Energy gap
- PbTa4O11: 3.8 eV
- SbTaO4: 3.7 eV
- RuSiTa: 0 eV
- Ba2ScTaO6: 4.66 eV
- Ta3Ir: 0 eV
- Cd2Ta2O7: 3.35 eV
- LaTaO2N: 1.9 eV
- RbTaN2: 2.5 eV
- Ta2C: 0 eV
- Ta2Se: 0 eV